Band gap
- HfV2Ga4: 0 eV
- hexavanadium tridecaoxide: 0.12 eV